Consider Ba0.6Sr0.4TiO3, which has a band gap of 3.1 eV. Take the band gap of BaTi(PO4)2 to be 3.8 eV. The band gap of TiSiRu2 is 0.24 eV. TiAs is metallic, so its band gap is 0 eV. Another example is Fe10Ti10O35, with a band gap of 2.5 eV. Consider Sr2TiO4, which has a band gap of around 3.52 eV.